ZnAl2Se4 has a band gap of approximately 3.5 eV.

Nb3Al2N is a metallic conductor, and has no band gap.

RbZnAgS2 is a semiconductor. Its band gap is 2.05 eV.

For Cs2TiAg2S4, the band gap is 2.44 eV.

AgInTe2 possesses a band gap of 0.96 eV.

With a band gap of approximately 3.4 eV, AgIO3 is a wide-gap material.